Table 2. Band gap of some solids
Material	Eg (eV)
KSnSb	0.54
Ca₂InSbO₆	4.5